Table 3. Band gap of some solids
Material	$E_g$ (eV)
In0.8Ga1.2HgSe4	1.89
In₂Se₃ (R3m)	1.35
thallium indium ditelluride	0.86
In0.75Tl0.25	0
Ce₂PdIn₈	0
Ba₅In₄Bi₅	0
tetraindium triselenide (In₄Se₃)	0.65
indium monoarsenide (InAs)	0.36
NaInSnS₄	2.4
InAs0.81P0.19	0.56